Bandgap
- TaIrSn: 2.4 eV
- Cu₂MnSnS₄: 1.59 eV
- Cu₆Sn₅: 0 eV
- Tl₂Sn(AsS₃)₂: 1.68 eV
- FeSn: 0 eV
- Ba₂SnSe₃F₂: 2.49 eV
- K₂ZnSn₂Se₆: 1.71 eV
- Ag₈SnSe₆: 0.82 eV
- PtSn₄: 0 eV
- ZrNiSn: 0.46 eV